Table 1. Band gap of some solids
Material	$E_g$ (eV)
Bi4B2O9	3.02
bismuth triselenide (Bi2Se3)	0.27
bismuth selenoiodide	1.32
CaBi2	0
CsBiC4	0
bismuth monoiodide (BiI)	0.14